Copper magnesium tin sulfide has a wider forbidden gap (1.6 eV) than HfS0.51Se1.49 (1.35 eV). What is the forbidden gap of Mo₆S₈? It has none, as it is a metal. Take the forbidden gap of Pb₃P₂S₈ to be 2.4 eV. Palladium disulfide is a semiconductor. Its forbidden gap is about 0.7 eV. Another example is Li₂NiSn₃S₈, with a forbidden gap of 1.35 eV. The forbidden gap in NaYbS₂ amounts to 2.7 eV. Consider Cs₂InP₂S₇, which has a forbidden gap of around 3.24 eV. The accepted value for the forbidden gap of indium monosulfide (InS) is 1.9 eV. The forbidden gap of CuGa0.95In0.05S2 is 2.41 eV.